Bandgap
- AgPbBiSe₃: 0.48 eV
- Tl₂In₂SeS₃: 2.19 eV
- HfS0.51Se1.49: 1.35 eV
- KSc(SeO₃)₂: 5.4 eV